K2Na2Sn3S8 is a semiconductor with a bandgap of 2.38 eV.

CuIn5S8 exhibits a bandgap of 1.3 eV.

The valence and conduction bands of SnBi2S4 are separated by about 0.54 eV.

The conduction band of CrAg(PS3)2 lies approximately 1.32 eV above its valence band.

The accepted value for the bandgap of Rb6(PS5)(P2S10) is around 2.3 eV.

Another example is copper tungsten sulfide, with a bandgap of 2.1 eV.

E_g(CuLa3GeS7) = 2.57 eV.

With a bandgap of approximately 2.19 eV, Rb2TiCu2S4 is a semiconductor.

For tantalum nickel sulfide, E_g = 0.27 eV.

Cs2CdGe3S8 is known to have a bandgap of 3.38 eV.